Going from yttrium(III) hydride to water, the band gap rises from 2.45 eV to 7.4 eV.

The conduction band of C4H19Cs19Hg7N4Se19 lies 2.1 eV above its valence band.

CuH3C4IN is a semiconductor whose band gap is 2.28 eV.

With a band gap of around 2.49 eV, C7H8N2O2 is a semiconductor.

Eg(SiH0.8O0.1Cl0.1) = 2.53 eV.

The accepted value for the band gap of Ba1.724H2.447Cl is 3.1 eV.

C16H24Br2Cl2CuN2's band gap is about 2.09 eV.

C16H22Cl6F2N2Sn's band gap is 4.24 eV.

What is the band gap of CeRuSiH? It has none, as it is a metal.